silica (SiO2)
Band gap: 9.0 eV

Tb2Al3Si2
Band gap: 0 eV

EuCo2Si2
Band gap: 0 eV

magnesium metasilicate
Band gap: 8.8 eV